compound, source, band topology
"BiTeI (P3m1, at 10 K, by angle-resolved photoemission, on a single crystal)", experimental, trivial
"LaBi (Fm-3m, in a compensated semimetal, at 1 K, by angle-resolved photoemission, on a single crystal)", experimental, strong
"Bi2Te3 (R-3m, at 15 K, by spin- and angle-resolved photoemission, on a single crystal)", experimental, strong
"Pr2Ir2O7 (Fd-3m, with a quadratic Fermi node, at 15 K, by angle-resolved photoemission, on a single crystal)", experimental, touching
"CeSb (Fm-3m, at 40 K, by soft-x-ray angle-resolved photoemission, on a single crystal)", experimental, trivial
"SnSe (Fm-3m, at 40 K, by angle-resolved photoemission, on a film)", experimental, crystalline
"NbP (I41md, a Weyl semimetal)", experimental, touching
"TaAs (I41md, a Weyl semimetal, at 25 K, by angle-resolved photoemission, on a single crystal)", experimental, touching
"MoP (P-6m2, with triply degenerate points, by angle-resolved photoemission, on a single crystal)", experimental, touching
"PbTe (Fm-3m, by angle-resolved photoemission, on a single crystal)", experimental, trivial
"PtGa (P213, by angle-resolved photoemission, on a single crystal)", experimental, touching
"HgTe (F-43m, with its strain fully relaxed, at 15 K, by angle-resolved photoemission, on a film)", experimental, touching